Experimental results

## Fe (Im-3m, powder): Change in the hyperfine magnetic field at an Fe nucleus (not the moment itself) caused by one Mg atom among its next-nearest neighbours, in bcc Fe with up to 5-7 at.% dissolved Mg; negative means a weaker field than at Fe with no Mg neighbour
Measured results
value: -800 kA/m